Band gap
- UTeO: 0 eV
- UCoAl: 0 eV
- UAu2In: 0 eV
- UPd2In: 0 eV
- UCu5: 0 eV
- UBe13: 0 eV